Table 2. Bandgap of some solids
Material	Eg (eV)
Yb(MnSb)2	0.4
YbPdCu4	0
YbCu2Si2	0
YbPd	0
YbGa5Co	0
Yb	0
Yb2S3	2.38
CsYbZnS3	2.61
NaYbSe2	1.9
YbIn5Co	0